Experimental results

Researchers measured LaCrO3 (Pm-3m) and found that its melting point is 2770 K.
When WCl4O (I4) is measured, the melting point is 484 K.
When C2H8MgN2O4S2 (P21/c, powder) is measured, the melting point is 417 K.
When KO2 (Fm-3m) is measured, the melting point is 778 K.
When HfCo2 (Fd-3m) is measured, the melting point is 1940 K.
Researchers measured BiTeI (P3m1) and found that its melting point is 833 K.
When Tm (P63/mmc) is measured, the melting point is 1820 K.
When LiFePO4 (Pnma, polycrystal) is measured, the melting point is 1220 K.
When Ti1.09Mn1.91 (P63/mmc) is measured, the melting point is 1600 K.
Researchers measured ICl (P21/c) and found that its melting point is 300 K.
When C36H30O6 (P-1, powder) is measured, the melting point is 508 K.
When Yb2O3 (Ia-3) is measured, the melting point is 2710 K.
Researchers measured LuNiC2 (Amm2) and found that its melting point is 1870 K.
Researchers measured ZnSe (P63mc) and found that its melting point is 1800 K.
When Al (Fm-3m) is measured, the melting point is 933 K.
Researchers measured SnTe (Fm-3m) and found that its melting point is 1080 K.